The band gap of AgMo₆S₈ is 0 eV, as it is metallic.

KAgCdS₂ is known to have a band gap of 1.92 eV.

The band gap of Ag₂BaGeS₄ is 2.12 eV.

Another example is silver indium oxide, with a band gap of 1.92 eV.

Ag₂ZnSiS₄ has a band gap of around 3.28 eV.

The band gap in K₂Ag₂SnS₄ amounts to 2.66 eV.

The accepted value for the band gap of Ag₂SnSe₃ is 0.81 eV.

The band gap in CrAg(PS₃)₂ amounts to 1.32 eV.

The conduction band of silver gallium disulfide (AgGaS₂) lies 2.7 eV above its valence band.

AgIn₂ is a metallic conductor, and has no band gap.